Ce2IrIn8 has a bandgap of 0 eV. It is a metal. IrTi is metallic, so its bandgap is 0 eV. For SrIrO3, the bandgap is zero. EuIr4In2Ge4 is a narrow-gap material. Its bandgap is approximately 0.26 eV. The bandgap of IrMo3 is 0 eV, as it is metallic. Ir3La7 is metallic, so its bandgap is 0 eV.